It takes approximately 0.7 eV to lift an electron across the bandgap of tin(II) oxide (SnO). Take the bandgap of Cs2CdSn3Se8 to be around 2.16 eV. Going from Ba3Sn0.87Bi2.13Se8 to tritin tetroxide, the bandgap rises from 0.79 eV to 2.9 eV.